{"formula": "EuZn2Sb2 (P-3m1, powder, 300 K)", "source": "experimental", "hole mass [m_e]": 0.52}
{"formula": "HgCr2Se4 (Fd-3m, heavy holes, 20 K)", "source": "experimental", "hole mass [m_e]": 2.88}
{"formula": "Hg2GeTe4 (I-4, polycrystal, 323 K)", "source": "experimental", "hole mass [m_e]": 0.21}
{"formula": "BS (R3m, in the basal plane, 295 K)", "source": "experimental", "hole mass [m_e]": 0.93}
{"formula": "Ca(ZnSb)2 (P-3m1, powder, 300 K)", "source": "experimental", "hole mass [m_e]": 0.58}
{"formula": "InP (F-43m, heavy holes)", "source": "experimental", "hole mass [m_e]": 0.6}
{"formula": "ZnS (P63mc, in the basal plane)", "source": "experimental", "hole mass [m_e]": 0.49}
{"formula": "MoS2 (P63/mmc, monolayer, single layer)", "source": "experimental", "hole mass [m_e]": 0.55}
{"formula": "ZrS3 (P21/m, along b)", "source": "experimental", "hole mass [m_e]": 0.87}
{"formula": "SiC (F-43m, light holes)", "source": "experimental", "hole mass [m_e]": 0.45}
{"formula": "GaP (F-43m, light holes, 1.6 K)", "source": "experimental", "hole mass [m_e]": 0.16}
{"formula": "Pb0.82Sn0.18Te (Fm-3m, transverse, 4.2 K)", "source": "experimental", "hole mass [m_e]": 0.0144}
{"formula": "Mg3Sb2 (P-3m1, in the basal plane, 20 K)", "source": "experimental", "hole mass [m_e]": 0.9}
{"formula": "SnSe (Pnma, orthorhombic Pnma (layered, black-phosphorus-like))", "source": "experimental", "hole mass [m_e]": 0.2}
{"formula": "TiCoSb (F-43m, half-Heusler C1b, heavy holes)", "source": "experimental", "hole mass [m_e]": 1.9}
{"formula": "GaAs (F-43m, light holes)", "source": "experimental", "hole mass [m_e]": 0.082}